compound	formation enthalpy (lab-measured) [kJ/mol]
Na2UO4 (Pccn, at 298 K, by solution calorimetry)	-1880